Some typical values of the band gap are 1.98 eV for CaIn₂S₄, 0 eV for LaRhIn₅, 2.13 eV for InBr, 0.93 eV for Cu0.2Ag0.8InTe2, 2.04 eV for Ga0.4In1.6Se3, 1.2 eV for InCuSeS, 3.44 eV for InPS₄, 1.9 eV for InS, 1.89 eV for In0.8Ga1.2HgSe4 and 2.47 eV for Na₂In₂GeSe₆.